Sc6OsTe2 has a band gap of 0 eV. It is a metal. Going from PbTe0.65Se0.35 to CuTe2Br, the band gap rises from 0.3 eV to 1.2 eV. Sr2Ni0.4Zn0.6TeO6 is characterized by a band gap of 3.86 eV. How wide is the band gap in ZnCd4Te5? It's approximately 1.64 eV. What is the band gap of Pd5Te? It has none, as it is a metal. Ag8GeTe6 is a narrow-gap material whose band gap is 0.43 eV. For EuTe, the band gap is approximately 2.0 eV. With a band gap of 1.08 eV, PbIn6Te10 is a semiconductor. For Pb0.85Sn0.15Te, Eg = 0.11 eV.